For RbTiPO5, E_g = 3.35 eV. Consider Eu3InP3, which has a bandgap of about 0.5 eV. Rb3Ti3P5O20 has a 3.54 eV bandgap. RbPbPSe4 has a bandgap of 2.07 eV.